Measured properties

Ag (P63/mmc): Unscreened Drude plasma frequency of ordinary fcc silver, the phase after the change from hexagonal to fcc (absolute value, not a difference; hexagonal silver was not measured) by measurement -> value 7.27 1e4 cm-1